Table 5. Band gap of some solids
Material	$E_g$ (eV)
UAu2Si2	0
Ag2BaSiS4	2.2